V2GeC has a band gap of 0 eV. It is a metal.

With a band gap of about 0.2 eV, V5O9 is a narrow-gap material.

UIr2Zn20 is a metallic conductor, and has no band gap.

UTl3 has a band gap of 0 eV. It is a metal.

U3Ni3Sn4 is a metal, with no band gap.

U2PtC2 has a band gap of 0 eV. It is a metal.